Values from experiment

| composition | value [kJ/mol per Al2O3 unit (two AlOOH)], experimental |
|---|---|
| AlHO2 (Pnma, powder, 298 K): Experimental Gibbs energy of diaspore (Pnma) minus that of boehmite (layered gamma-AlOOH) at 298 K, per two AlOOH; smallest in magnitude of the published values, which span -15.5 to -6.7 with error bars of 5 to 13 (negative means diaspore is more stable) | -6.7 |